| Compound | Band gap (eV) |
|---|---|
| Bi₂MoO₆ | 2.7 |
| BaSnO₃ | 3.1 |
| SrSn(PO₄)₂ | 3.76 |
| CeClO | 3.05 |
| CaSnO₃ | 4.4 |
| Nd₃WO₆Cl₃ | 3.66 |